Some typical values of the band gap are 0 eV for GePt, 1.77 eV for BaCdGeSe4, 0 eV for Y5Ge3, 4.9 eV for BeGeN2, 3.9 eV for RbGeCl3 and 3.1 eV for La3Ge2S8I.